KCuLa2S6 (E_g = 2.4 eV) is a semiconductor.

KI is an insulator. Its forbidden gap is 6.2 eV.

What is the forbidden gap of KC8? It has none, as it is a metal.

Going from KSb to K2Na2Sn3S8, the forbidden gap rises from 0.9 eV to 2.38 eV.

The forbidden gap in Na2KSb amounts to 1.0 eV.

Consider KAgCdS2, which has a forbidden gap of 1.92 eV.

KTaO3 (perovskite) possesses a forbidden gap of 3.57 eV.

KCdCO3F is characterized by a forbidden gap of about 5.11 eV.

For K3Sb (α), the forbidden gap is 1.1 eV.